The band gap is 1.92 eV for KAgCdS₂, 0.14 eV for Cd0.245Hg0.755Te, 2.66 eV for Zn0.97Cd0.03Se and 4.5 eV for CdBr₂.